| Compound | Band gap (eV) |
|---|---|
| BaBiSe3 | 0.9 |
| Fe2SiSe4 | 0.66 |